For Na₃CuSnSe₄, E_g = 2.07 eV. For Co₄La₃Sn₁₃, the band gap is zero. SnTa₃ is a metal (E_g = 0 eV). BaSnS₂ is a semiconductor. Its band gap is 2.4 eV. E_g(Cu₂BaSnS₄) = 1.95 eV. Mn₃SnC is a metal (E_g = 0 eV). Ga₄SnS₇ has a wider band gap (3.1 eV) than Pb0.85Sn0.15Te (0.11 eV). KGaSnS₄ has a 2.1 eV band gap. What is the band gap of Sn₄As₃? It has none, as it is a metal.